Some typical values of the band gap are 1.99 eV for In0.4Ga1.6HgSe4, 1.57 eV for Tl2Hg3Se4, 0.7 eV for Hg5In2Te8, 0 eV for HgMg, 0 eV for Hg3NbF6 and 0.41 eV for Hg0.85Mn0.15Se.